Table 4. Gap of some solids
Material	E_g (eV)
C4H4N6O5	2.45
C8H22N2O20	4.01